[lab-measured] CuCl (F-43m, 80 K): highest zone-centre phonon = 173 cm⁻¹
[lab-measured] MnO (Fm-3m, 295 K): highest zone-centre phonon = 267 cm⁻¹
[lab-measured] TbInO3 (P63cm, hexagonal ferroelectric, 20 K): highest zone-centre phonon = 609.8 cm⁻¹
[lab-measured] ZrTiO4 (Pbcn): highest zone-centre phonon = 799 cm⁻¹
[lab-measured] CrSi2 (P6422, 295 K): highest zone-centre phonon = 456 cm⁻¹
[lab-measured] CrVMoO7 (P-1, powder): highest zone-centre phonon = 982 cm⁻¹
[lab-measured] Co4Nb2O9 (P-3c1, polycrystal, 295 K): highest zone-centre phonon = 781 cm⁻¹
[lab-measured] Ag2MoO4 (Fd-3m, powder): highest zone-centre phonon = 873 cm⁻¹